The bandgap in NdCrO3 amounts to 3.1 eV.

With a bandgap of around 3.65 eV, Li2Nd2Ti3O10 is a wide-gap material.

The bandgap of NdHfO2N (3.4 eV) is narrower than that of CsNdTa2O7 (4.4 eV).